Band gap
- ThSO: 2.22 eV
- ThIr: 0 eV
- ThPt₂B₂C: 0 eV
- TiSnO₃: 1.82 eV
- Ti0.875V0.125O2: 2.59 eV
- Nb0.875Ti0.125: 0 eV
- GeIrTi: 0 eV
- YTiO₃: 1.0 eV
- Bi₆Fe₂Ti₃O₁₈: 2.5 eV
- Cu₃TiO₄: 2.15 eV